Reported measurements

composition, source, value [K]
"Fe3Si (Fm-3m, polycrystal): Ferromagnetic Curie temperature of Fe1.8Co1.2Si (40% of the Fe in Fe3Si replaced by Co)", lab-measured, 1052